Na6ZnSe4 has a band gap of 3.0 eV.

NdMo6Se8 is a metallic conductor, and has no band gap.